Table 9. Band gap of some solids
Material	E_g (eV)
Si4Al2O2N6	6.2
Ca0.999Eu0.001MgSi2O6	7.9
VSi2	0
Si0.068Ge0.916Sn0.016	0.71